neodymium(III) sulfide (Nd2S3)
Band gap: 2.65 eV

Nd3WO6Cl3
Band gap: 3.66 eV

neodymium
Band gap: 0 eV

Nd4Se3O4
Band gap: 1.87 eV

NdVO4 (zircon)
Band gap: 3.72 eV

neon (Ne)
Band gap: 21.58 eV